Table 3. Band gap of some solids
Material	Eg (eV)
SrCu2Sb2	0
Cu2SrGeS4	2.8